Table 3. Gap of some solids
Material	Eg (eV)
GdMo6S8	0
Zn0.05Cd0.95S	2.48
Tl3AsS4	1.8
Ag2S (monoclinic)	1.0